Gd4GaSbS9 is a semiconductor with a gap of 2.41 eV.

TlSbS2 is a semiconductor with a gap of 1.56 eV.

The conduction band of SbTaO4 lies about 3.7 eV above its valence band.

Cs3(Sb0.43Bi0.57)2Br9 has a gap of 2.11 eV.

For Na3Sb, $E_g$ = 1.1 eV.

NaSb3F10 ($E_g$ = 5.0 eV) is a wide-gap material.